Gap
- lanthanum titanium trioxide (LaTiO3): 0.2 eV
- Ti0.9532V0.0468O2: 3.12 eV